Laboratory data

| composition | static permittivity, experimental |
|---|---|
| ZnSe (F-43m, 300 K) | 9.1 |
| EuO (Fm-3m, rocksalt) | 24 |
| InCuTe2 (I-42d, along c) | 10 |
| AlN (P63mc, along c) | 9.3 |
| C (Fd-3m, roughly) | 5.7 |
| Ba2InNbMo0.02O6.06 (Fm-3m) | 39 |
| DyTiTaO6 (Pnma, 95% dense) | 35 |
| LaScO3 (Pnma, film, orthorhombic perovskite, 300 K) | 28 |
| ZnO (P63mc, wurtzite, in the basal plane) | 7.8 |
| MgF2 (P42/mnm, along c, 300 K) | 4.8 |
| Ba0.75Sr0.25TiO3 (P4mm) | 1750 |
| MgSiO3 (Pbca, along c, 60 K) | 7.3 |
| ZnV2O6 (C2, by microwave dielectric measurement, on a sintered ceramic) | 15 |
| MgSiN2 (Pna21, powder) | 9.5 |
| ZrO2 (P42/nmc, film, 10 nm, tetragonal (antiferroelectric), 300 K) | 39 |
| BaV2O6 (C222, polycrystal) | 12 |
| Ba3LaTa3O12 (R-3m) | 37 |
| RbCl (Fm-3m) | 4.9 |
| SbI3 (R-3, along c) | 8.9 |
| Li3TaB0.076O4.115 (C2/c) | 14 |
| Al0.855In0.145N (P63mc, along c) | 11 |
| CaW0.94Mo0.06O4 (I41/a) | 10 |
| Ba2Sr3Ta4O15 (P-3m1) | 33 |
| Te (P3221, along c) | 54 |
| LaInO3 (Pnma, orthorhombic perovskite) | 24 |
| KNiF3 (Pm-3m) | 5.6 |